potassium lead chloride (KPb₂Cl₅)
Band gap: 4.79 eV

Cu(OH)Cl
Band gap: 2.4 eV

rubidium tetrachloroaurate(III) (RbAuCl₄)
Band gap: 2.37 eV

Ag₅P(S₂Cl)₂
Band gap: 2.71 eV